AgAlP₂Se₆ is characterized by a band gap of around 2.42 eV. The band gap of Hf₃SeS₅ is around 1.73 eV. ScV0.2P0.8O4 is a wide-gap material. Its band gap is 4.18 eV. Lu0.5Sc0.5FeO3 possesses a band gap of 1.75 eV. ScV0.5P0.5O4 ($E_g$ = 3.46 eV) is a wide-gap material. Gd1.05Sc0.95Se3 has a band gap of 1.2 eV. The valence and conduction bands of ZnSc₂Se₄ are separated by approximately 1.35 eV. ScV0.4P0.6O4 is characterized by a band gap of 3.61 eV. Os₂Sc has no band gap: it is a metal. Take the band gap of copper scandium oxide to be approximately 3.5 eV.